For LaTa3O9, the band gap is 3.87 eV.

Consider SrPd3O4, which has a band gap of 0.22 eV.

What is the band gap of Sc2O3? It is 6.0 eV.

It takes 3.5 eV to lift an electron across the band gap of Sm2Ti2O7.

For CuBi(WO4)2, $E_g$ = 1.8 eV.

Bi2Ti2O7 has a band gap of around 3.0 eV.

The band gap of Sr3.00N0.92O0.060Sb1.00 is 1.15 eV.

The band gap of Na2Te3Mo3O16 is approximately 2.95 eV.

How wide is the band gap in Sr2CaTeO6? It's 3.75 eV.

Another example is ZnO, with a band gap of around 3.35 eV.